| Crystal | Energy gap (eV) |
|---|---|
| Ca6SiGeO2 | 0.84 |
| Ag6HgSiSe6 | 1.0 |
| Li2SrSiS4 | 3.94 |
| Mg2SiO4 | 8.7 |